Some typical values of the band gap are 0 eV for La₅Rh₄, 0 eV for LaBrC, 1.6 eV for LaErS₃, 2.3 eV for La₃GaS₅O, 0 eV for La₃Sn₅ and 0.15 eV for La₃Sb₄Au₃.